| formula | value [Nb fraction x of the Sn sites], measured |
|---|---|
| BaSnO3 (Pm-3m, powder): Solubility limit of Nb on the Sn site, as x in BaSn1-xNbxO3-d (sampled in steps of 0.05): the lattice parameter rises with Nb up to this x and then stays constant, and Ba2SnO4 appears beyond it | 0.1 |